Values from experiment

formula	unit cell (experimental)
PH8C2NO3 (P212121, 150 K)	a = 4.83 Å, b = 10.39 Å, c = 10.47 Å, 8.7 Å³ per atom
Nb0.984Cr2.016 (Fd-3m)	a = 6.99 Å
EuIO (P4/nmm)	a = 3.99 Å, c = 9.19 Å
Ir0.5Rh0.5 (Fm-3m)	a = 3.82 Å
La2Br5 (P21/m)	32.1 Å³ per atom
Sc3RuC4 (Immm, 293 K)	a = 3.31 Å, b = 4.49 Å, c = 12.38 Å
SrNb2O6 (P21/m)	13.2 Å³ per atom
MgAu (Pm-3m)	a = 3.26 Å, 17.3 Å³ per atom
LiVSi2O6 (C2/c, 293 K)	10.3 Å³ per atom
C2HO2N (P212121, 2 K)	a = 5.82 Å, b = 5.85 Å, c = 13.85 Å, 9.8 Å³ per atom
Ni0.9Zn0.1O (Fm-3m, nanostructure, 293 K)	a = 4.19 Å
Eu0.8Ca0.2CoO2.90 (Pnma, 295 K)	a = 5.36 Å, b = 7.47 Å, c = 5.27 Å
C12H14N4O5 (P-1, 150 K)	9.7 Å³ per atom
LaCu6 (Pnma)	a = 8.16 Å, b = 5.19 Å, c = 10.23 Å, 15.5 Å³ per atom
MgTl2H12Se2O14 (P21/c, 295 K)	11.6 Å³ per atom
Ni57Fe27Ga16 (Pm-3m, cubic gamma phase, 300 K)	a = 3.61 Å
ZnGeP2 (I-42d)	a = 5.46 Å, c = 10.76 Å, 20.0 Å³ per atom
Cr2TeSe (P63/mmc)	a = 3.87 Å, c = 6.15 Å
RuS2 (Pa-3)	a = 5.61 Å
CaO (Fm-3m, 298 K)	a = 4.82 Å, 14.0 Å³ per atom
LiNi0.4Mn0.4Co0.2O2 (R-3m, powder, layered alpha-NaFeO2 type, rhombohedral, hexagonal setting)	a = 2.87 Å, c = 14.27 Å
Cu0.23Ag0.77 (Fm-3m, 299 K)	a = 4 Å
K2VCuSe4 (Fddd, 293 K)	a = 5.63 Å, b = 13.26 Å, c = 23.47 Å
FeAs (Pnma, powder, MnP-type orthorhombic, Pnma setting)	a = 5.44 Å, b = 3.37 Å, c = 6.03 Å
RbOsF6 (R-3, powder)	a = 7.64 Å
C8H8N4S (P-1)	10.2 Å³ per atom
ErAl3B4O12 (R32, 296 K)	a = 9.28 Å, c = 7.22 Å, 9.0 Å³ per atom
ZnH2O2 (P212121, 120 K)	a = 4.89 Å, b = 5.13 Å, c = 8.5 Å, 10.7 Å³ per atom
CuFeCoGe2 (Pmma, orthorhombic, CuFe2Ge2 type, 300 K)	a = 5 Å, b = 3.93 Å, c = 6.72 Å
LiB3O5 (Pna21, 223 K)	a = 8.45 Å, b = 7.37 Å, c = 5.17 Å, 9.0 Å³ per atom
BaCo2Si2O7 (C2/c)	13.2 Å³ per atom
SrFeO2 (P4/mmm)	a = 3.99 Å, c = 3.47 Å, 13.8 Å³ per atom